Cu2CdGeS3.2Se0.8 possesses an energy gap of about 1.88 eV. The valence and conduction bands of CdIn₂Se₂S₂ are separated by 1.95 eV. Cd0.56Mg0.44Se is characterized by an energy gap of about 2.7 eV. $E_g$(CdSnSBr₂) = 2.72 eV. The energy gap of CdSe0.4Te0.6 is about 1.4 eV. Cu₂CdGeS₄ is a semiconductor whose energy gap is 2.05 eV.